Experimental results

formula & method & unit cell \\
\hline
RbGdSe2 (R-3m, 153 K) & experiment & a = 4.25 Å, c = 23.69 Å \\
C8H24Br3N4O4Pd (C2, 153 K) & experiment & 9.5 Å³ per atom \\
NdNiB5O10 (P21/c) & experiment & 9.1 Å³ per atom \\
Li0.4CoO2 (R-3m) & experiment & a = 2.81 Å, c = 14.44 Å \\